$E_g$(copper diphosphide (CuP₂)) = 1.55 eV. Cu1.92Zn0.98Ge0.18Si0.85Se4 exhibits a band gap of approximately 1.95 eV. For SrScCuS₃, the band gap is 2.24 eV. $E_g$(Cu3NbS3.2Se0.8) = 2.43 eV. Cu₃YSe₃ is a semiconductor with a band gap of 0.88 eV. CuYO₂'s band gap is 3.5 eV. For cuprous aluminum chloride, the band gap is around 4.39 eV. Cs₃Cu₂I₅'s band gap is about 3.8 eV. The accepted value for the band gap of MnCu₂GeSe₄ is about 1.48 eV. Ag₃CuS₂ is a semiconductor with a band gap of approximately 1.05 eV.